Be22W
Band gap: 0 eV

beryllium telluride
Band gap: 2.8 eV

FeBe2
Band gap: 0 eV

RuBe2
Band gap: 0 eV

beryllium aluminum silicate (Be3Al2Si6O18)
Band gap: 8.9 eV

NpBe13
Band gap: 0 eV

Nb2Be17
Band gap: 0 eV

beryllium aluminum oxide (BeAl2O4)
Band gap: 9.0 eV

uranium beryllide
Band gap: 0 eV

vanadium dodecaberyllide (VBe12)
Band gap: 0 eV